Reported measurements

Experiment gives GdRh3C (Pm-3m, from a Curie–Weiss fit, on a polycrystal) an effective paramagnetic moment of 7.9 μB. Experiment gives CePt3B (P4mm, from the magnetic susceptibility) an effective paramagnetic moment of 2.39 μB. Experiment gives ErAl3 (Pm-3m, fitted from 150 to 300 K, from a Curie–Weiss fit, on a single crystal) an effective paramagnetic moment of 9.8 μB. Experiments find that Yb3Pt4 (R-3, roughly, fitted above about 150 K, from a Curie–Weiss fit, on a single crystal) has an effective paramagnetic moment of 4.24 μB. Experiment gives DySb (Fm-3m, fitted above 50 K, from a Curie–Weiss fit, on a single crystal) an effective paramagnetic moment of 10.8 μB. Experiments find that Er2CoGa8 (P4/mmm, in the basal plane, with the field along a, from the magnetic susceptibility, on a single crystal) has an effective paramagnetic moment of 9.5 μB. Experiments find that CeIr2B2 (Fddd, fitted from 50 to 300 K, from a modified Curie–Weiss fit, on a polycrystal) has an effective paramagnetic moment of 2.5 μB. Experiment gives UAs2 (P4/nmm) an effective paramagnetic moment of 2.94 μB. Experiments find that EuGa4 (I4/mmm, in the basal plane, by magnetic susceptibility, on a single crystal) has an effective paramagnetic moment of 7.88 μB. Experiments find that ErAl2 (Fd-3m, fitted above 50 K, from a Curie–Weiss fit, on a single crystal) has an effective paramagnetic moment of 9.7 μB. Experiment gives Dy2CoGa8 (P4/mmm, along c, from the magnetic susceptibility, on a single crystal) an effective paramagnetic moment of 10.47 μB. Experiments find that EuTiO3 (I4/mcm, fitted above 20 K, from a Curie–Weiss fit, on a single crystal) has an effective paramagnetic moment of 7.8 μB. Experiment gives CsGdZnSe3 (Cmcm, from a Curie–Weiss fit) an effective paramagnetic moment of 7.87 μB. Experiments find that Eu3Ge5 (Cmcm, fitted above the Néel point, from the magnetic susceptibility) has an effective paramagnetic moment of 8.11 μB. Experiment gives EuIn2As2 (P63/mmc, a mean over directions, from a Curie–Weiss fit to susceptibility, on a single crystal) an effective paramagnetic moment of 8.05 μB. Experiment gives Ce2PdGa12 (P4/nbm, in the basal plane, fitted above 100 K, from a Curie–Weiss fit, on a single crystal) an effective paramagnetic moment of 2.54 μB.